[experimental] Fe2Ge3 (P-4c2, along c, 300 K): thermal conductivity = 1.9 W/(m K)
[experimental] Ge0.88Sn0.12 (Fd-3m, film, 90 nm, 295 K): thermal conductivity = 4.3 W/(m K)
[experimental] InGeTe3 (R-3, polycrystal, 295 K): thermal conductivity = 0.78 W/(m K)
[experimental] MgAgSb (I-4c2, subtracted, 300 K): thermal conductivity = 0.85 W/(m K)
[experimental] Nd2SiO5 (P21/c, polycrystal, 295 K): thermal conductivity = 2.26 W/(m K)
[experimental] RbI (Fm-3m, 300 K): thermal conductivity = 2.3 W/(m K)
[experimental] Nb4SiTe4 (Pbam, polycrystal, 295 K): thermal conductivity = 1.1 W/(m K)
[experimental] CaO (Fm-3m, 300 K): thermal conductivity = 30 W/(m K)
[experimental] CsPb2Cl5 (I4/mcm, film, 295 K): thermal conductivity = 0.4 W/(m K)
[experimental] FeCuS2 (I-42d, polycrystal, 98% dense, subtracted, 323 K): thermal conductivity = 6.7 W/(m K)
[experimental] SiBiTe3 (R-3, polycrystal, subtracted, 310 K): thermal conductivity = 1.01 W/(m K)
[experimental] CaMnO3 (Pnma, polycrystal, 295 K): thermal conductivity = 3.5 W/(m K)
[experimental] KY(WO4)2 (C2/c, along b, 300 K): thermal conductivity = 2.7 W/(m K)
[experimental] Zn0.83Be0.17Se (F-43m, 295 K): thermal conductivity = 4.418 W/(m K)
[experimental] AlSb (F-43m, 300 K): thermal conductivity = 56 W/(m K)
[experimental] In0.12Ga0.88N (P63mc, 120 nm, along c, 295 K): thermal conductivity = 7.7 W/(m K)